Gallium is metallic, so its band gap is 0 eV.

Gallium tantalate (GaTaO4) exhibits a band gap of 4.61 eV.

Nb5Ga3 has a band gap of 0 eV. It is a metal.

Another example is Cu2Ga4Te7, with a band gap of 1.04 eV.

The conduction band of cadmium gallate (CdGa2O4) lies 3.5 eV above its valence band.

Cd2GaAgS4 exhibits a band gap of 2.28 eV.